Laboratory data

formula	unit cell (experimental)
C9H9ClN2O2 (P-1, 298 K)	a = 7.162 Å, b = 7.417 Å, c = 9.469 Å
Gd2Mo4O15 (P-1, 296 K)	15.09 Å³ per atom
Eu2TeO2 (I4/mmm, powder)	a = 3.974 Å, c = 12.569 Å
CsPb2Cl5 (I4/mcm, tetragonal layered, 300 K)	a = 8.119 Å, c = 14.749 Å
CeRu2Ge2 (I4/mmm, powder, 1.5 K)	a = 4.256 Å
H5C2NO (Pnma, 293 K)	a = 10.051 Å, b = 9.213 Å, c = 7.795 Å, 10.03 Å³ per atom
CsMgPH12O10 (P63mc, 293 K)	a = 6.91 Å, c = 11.933 Å, 9.87 Å³ per atom
CuIn0.8Ga0.2S0.4Se1.6 (I-42d)	a = 5.71 Å, c = 11.41 Å
C2H6AlCl3Se (Pbcm, 100 K)	a = 6.205 Å, b = 12.603 Å, c = 10.479 Å
Tb2Co3Si5 (C2/c)	a = 10.743 Å, b = 11.435 Å, c = 5.497 Å
HoSI (Pmmn)	a = 4.151 Å
K3AgC4S4N4 (P21/c, 293 K)	21.78 Å³ per atom
ZrC (Fm-3m)	a = 4.693 Å
SiO2 (P3121)	a = 4.913 Å, c = 5.405 Å, 12.55 Å³ per atom
ZrAl3 (Pm-3m)	a = 4.08 Å
Gd3NiGe2 (Pnma)	a = 11.473 Å
HoRh (Pm-3m)	a = 3.388 Å, 19.44 Å³ per atom
NdMnO3 (Pnma, powder, 295 K)	b = 7.574 Å
Zn2SeS (F-43m)	a = 5.559 Å
Ca0.84Pr1.16CoO4 (I4/mmm)	a = 3.754 Å, c = 11.984 Å
EuMn2P2 (P-3m1, trigonal CaAl2Si2-type, 293 K)	a = 4.136 Å, c = 7.005 Å
Sc2Co3Si (P63/mmc)	a = 4.945 Å, c = 7.91 Å, 13.96 Å³ per atom
UH6C6O6 (Pnnm, 300 K)	a = 9.706 Å, b = 13.314 Å, c = 7.069 Å, 12.02 Å³ per atom
C10H6F2N4 (P-1, 293 K)	a = 5.217 Å, b = 8.701 Å, c = 11.145 Å